For Cu1.97Zn0.98Ge0.09Si0.93Se4, the band gap is 2.04 eV. $E_g$(CuTeBr) = 1.4 eV. Copper diphosphide possesses a band gap of 1.55 eV. Another example is CNTSe, with a band gap of approximately 1.1 eV. The band gap of Cu6Sn5 is 0 eV, as it is metallic. Another example is Cu2SrGeS4, with a band gap of 2.8 eV.